Experimental results

| composition | value [muB per formula unit], experimental |
|---|---|
| Co3(SnS)2 (R-3m, 2 K): Approximate remanent moment along c at 2 K (about 98% of the moment at 7 T), which stays nearly the same as Se replaces S in Co3Sn2S2-xSex for x = 0, 0.26 and 0.86 | 1.02 |
| FeCo2Si (Fm-3m, film, 68 nm, (110) face, 300 K): Spin plus orbital moment (2 Co + Fe) at 300 K in the top few nm of a 68 nm Co2FeSi(110) film under an Al cap, against 5.22 muB per formula unit through the whole film; surface region and interior agree within the error | 5.11 |
| Mn2GaCo (F-43m, film): Total magnetic moment of a Mn2CoGa (001) film under small biaxial tensile strain (expanded in plane; out-of-plane lattice parameter 5.81 Å against 5.86 Å in bulk). It is very close to the unstrained bulk value and does not change significantly between 5 K and room temperature | 1.95 |
| ScFe2 (P63/mmc, powder, 4 K): Spontaneous magnetisation of ferromagnetic C14 ScFe2 (Fe spins parallel) at 4 K, per ScFe2 formula unit | 2.32 |
| Cr2CoO4 (Fd-3m, powder, 30 K): Net magnetization per formula unit at 30 K in 5 T (ferrimagnetic, not fully saturated) with all the Co of CoCr2O4 replaced by Mn (MnCr2O4), up from 0.21 muB in CoCr2O4 | 1.17 |
| MnNiSb (F-43m, film): Saturation moment per formula unit of a Mn-rich NiMnSb film whose excess Mn is attributed to Mn-on-Ni antisites, lowered from about 4.0 muB in near-stoichiometric films; the amount (about 20% of Ni replaced by Mn) is inferred by comparison with earlier work, not analysed | 3.4 |